Measured properties

composition, source, product of resistivity and mean free path [10⁻¹⁶ Ω m²]
"Ni (Fm-3m, film, Fuchs, 295 K)", experimental, 18.3
"Mo (Im-3m, film, Fuchs, 295 K)", experimental, 7.7